For Ag₂ZnSiS₄, E_g = 3.28 eV. GeS0.46Se0.54 is a semiconductor with a forbidden gap of approximately 1.36 eV. Another example is Cu2GeS0.6Se2.4, with a forbidden gap of 1.07 eV. For Cu2GeS1.8Se1.2, the forbidden gap is around 1.43 eV. For HfS0.4Se1.6, the forbidden gap is 1.35 eV. Pb₇Sb₈S₁₉ has a 1.4 eV forbidden gap.